formula	unit cell (experimental)
Ho2FeAl4Ge2 (I4/mmm, polycrystal)	c = 19.488 Å
CoHO2 (P63/mmc)	a = 2.855 Å, c = 8.805 Å, 7.77 Å³ per atom
Zn3N2 (Ia-3)	a = 9.76 Å
NaMoP2O7 (P21/c)	12.38 Å³ per atom
Ti1.92V0.08O3 (R-3c)	a = 5.125 Å, c = 13.734 Å
TiO2 (P42/mnm, 300 K)	a = 4.592 Å, c = 2.957 Å, 10.39 Å³ per atom
C3H10ON10 (P-1)	9.24 Å³ per atom
LiBiPd2O4 (P4/nmm)	a = 6.911 Å, c = 4.356 Å, 13.00 Å³ per atom
La0.99Bi0.01VO4 (P21/c)	b = 7.278 Å
ScMn4Al8 (I4/mmm)	a = 8.773 Å, c = 5.063 Å, 14.99 Å³ per atom
UAs2 (P4/nmm, tetragonal anti-Cu2Sb type)	c = 8.125 Å
ZnSe (F-43m)	a = 5.67 Å